The band gap is 1.4 eV for MoWS4, 2.7 eV for Sr2CaMoO6, 3.22 eV for zinc molybdate and 2.7 eV for strontium magnesium molybdenum oxide.